The bandgap is 2.3 eV for BaY2NiO5, 6.56 eV for Ba2B5O9Cl, 3.1 eV for Ba1.812H2.618Br, 1.92 eV for Ba2InSbSe5, 2.31 eV for Ba8Sn4S15 and 3.8 eV for BaTi(PO4)2.